How wide is the band gap in NaSb3F10? It's around 5.0 eV. LaSb is a metallic conductor, and has no band gap. PtSb2 is characterized by a band gap of about 0.1 eV. PbSbO2I is characterized by a band gap of 2.48 eV.